Reported measurements

composition & method & value [muB per Al atom] \\
\hline
Ni (Fm-3m): Change in the total ferromagnetic moment of fcc Ni for each Al atom that replaces a Ni atom, in dilute alloys (slope of the mean moment per atom against Al fraction; negative means the moment falls) & experiment & -2.8 \\